Ni2P
Band gap: 0 eV

YbNi2B2C
Band gap: 0 eV

Yb2Ni12P7
Band gap: 0 eV

Ni
Band gap: 0 eV

Ni3CuN
Band gap: 0 eV

NiPS3
Band gap: 1.6 eV